- CuGeO3 (Pmma): Spin-Peierls (chain dimerisation) transition temperature with 3% of the Cu replaced by Ni, down from 14.25 K in the undoped crystal; the transition is not seen at 4% Ni or more: value (measured) 8 K